Bi4Ti3O12 exhibits an energy gap of about 3.1 eV.

Rb1.54Cu0.77Ti7.23O16 possesses an energy gap of about 2.35 eV.